Zr₃Au is a metallic conductor, and has no band gap.

For ZrMo₂, the band gap is zero.

Zirconium dioxide's band gap is approximately 5.8 eV.

The accepted value for the band gap of zirconium(IV) selenide (ZrSe₂) is 1.2 eV.

ZrGeTe₄ is characterized by a band gap of 0.5 eV.

Zr0.8Ti0.2S3 is a semiconductor. Its band gap is 1.65 eV.

The accepted value for the band gap of Fe0.17ZrSe2 is 0.43 eV.

For Zr₅Sn₃, the band gap is zero.

Zr₂Co is a metal, with no band gap.

KZrCuS₃'s band gap is around 1.4 eV.